GaP (F-43m, powder) | lab-measured | unit cell a = 5.451 Å
CaMg2Bi2 (P-3m1, 173 K) | lab-measured | unit cell a = 4.724 Å, c = 7.651 Å, 29.57 Å³ per atom
Pr2NiMnO6 (P21/c, ceramic, monoclinic double perovskite, P21/n setting) | lab-measured | unit cell b = 5.5 Å, c = 7.7 Å
In2Cu2O5 (Pna21) | lab-measured | unit cell a = 10.557 Å, b = 3.281 Å, c = 12.32 Å, 11.85 Å³ per atom
GdFeSiH (P4/nmm, powder) | lab-measured | unit cell a = 3.904 Å, c = 7.511 Å
AlVMoO7 (Pnma, 293 K) | lab-measured | unit cell a = 12.731 Å, b = 5.376 Å, c = 8.164 Å, 13.97 Å³ per atom
Ti9O17 (P-1) | lab-measured | unit cell 10.45 Å³ per atom
K1.1Na0.9Mg(CO3)2 (R-3m) | lab-measured | unit cell a = 5.088 Å, c = 17.022 Å
HfV2 (Fd-3m, polycrystal) | lab-measured | unit cell a = 7.388 Å
CeTe (Fm-3m) | lab-measured | unit cell a = 6.346 Å, 31.95 Å³ per atom
ErH2 (Fm-3m) | lab-measured | unit cell a = 5.123 Å
AsS (P21/c) | lab-measured | unit cell 24.58 Å³ per atom